Laboratory data

Q: What transverse speed of sound has been measured for RbI (Fm-3m, at 298 K)?
A: 1.2 km/s.

Task: give the experimental result for AgSbTe2 (Fm-3m, 97% dense).
Answer: transverse speed of sound 1.629 km/s

Q: What transverse speed of sound has been measured for Ca3AlSb3 (Pnma, polycrystal, 300 K)?
A: 2.44 km/s.

Q: What transverse speed of sound has been measured for Cu2FeHf3S8 (Fd-3m, ceramic, 95% dense, thiospinel, 298 K)?
A: 2.229 km/s.